{"formula": "PbSe (Fm-3m, nanostructure): Lower bound on the ratio of the (110) to the (100) surface energy of bare PbSe: the (110) face costs at least this many times as much as (100). It follows by the Wulff construction from TEM images of 8-10 nm nanocrystals, which turn into cubes with only {100} facets once their ligands are evaporated in vacuum at 120-150 degC", "source": "lab-measured", "value [dimensionless ratio (lower bound)]": 1.41}